Laboratory data

formula, source, unit cell
"LiH (Fm-3m, 298 K)", measured, a = 4.08 Å
SrTaO2N (I4/mcm), measured, "a = 5.7 Å, c = 8.05 Å"
"YSi (Cmcm, powder, orthorhombic Cmcm, 300 K)", measured, "a = 4.26 Å, b = 10.53 Å, c = 3.83 Å"
KBO2 (R-3c), measured, "a = 12.76 Å, c = 7.34 Å, 14.4 Å³ per atom"